Sr₂ZnTeO₆ is known to have a band gap of 4.14 eV. Cu₂ZnSiSe₄ possesses a band gap of approximately 2.2 eV. Ca(ZnSb)₂ is a narrow-gap material with a band gap of about 0.26 eV. Zn has no band gap: it is a metal. Zn0.11Cd0.89Se is a semiconductor with a band gap of around 1.82 eV. With a band gap of approximately 2.0 eV, Li₂ZnSnSe₄ is a semiconductor. The conduction band of ZnSb lies 0.56 eV above its valence band. The band gap in Zn0.51Ga0.49N0.49O0.51 amounts to 2.65 eV. CeZn₃P₃ and Cu1.95Zn1.1Sn0.96Se4 have band gaps of 0.37 and 1.01 eV, respectively.